formula & method & elastic constant C14 [GPa] \\
\hline
AlPO4 (P3221) & experiment & -12.7 \\
Ca(HO)2 (P-3m1) & experiment & 2.1 \\
Bi (R-3m, 4.2 K) & experiment & 8.4 \\
Sb (R-3m) & experiment & 21.6 \\
LiNbO3 (R3c, 296 K) & experiment & 7.79 \\